Consider Li5GaSe4, which has a band gap of 3.2 eV. What is the band gap of BaFe1.79Se3? It is 0.3 eV. TaSSe is metallic, so its band gap is 0 eV. What is the band gap of Tb4O4Se3? It is about 1.38 eV. Li3Ge3Se6 is characterized by a band gap of approximately 2.08 eV. FeNi2Se4 is a metal ($E_g$ = 0 eV).